For Ga₂Sn₂S₅, the forbidden gap is around 2.14 eV. The accepted value for the forbidden gap of La₃AsS₅Br₂ is approximately 2.83 eV. HgSb₄S₈ is known to have a forbidden gap of approximately 1.68 eV. KHfCuS₃ exhibits a forbidden gap of approximately 1.7 eV.